Measured properties

Li (Im-3m, 298 K) | experimental | Poisson's ratio 0.35
SrRuO3 (Pnma, polycrystal, 97% dense) | experimental | Poisson's ratio 0.343
Mg2.99Y0.01Sb2 (P-3m1) | experimental | Poisson's ratio 0.32
Li (Im-3m) | experimental | Poisson's ratio 0.381